Laboratory data

LuN (Fm-3m, powder) was studied experimentally, and its unit cell equals a = 4.76 Å.